Take the energy gap of BaZr0.5Sn0.5O3 to be about 4.2 eV. Nb3Sn2 is a metal, with no energy gap.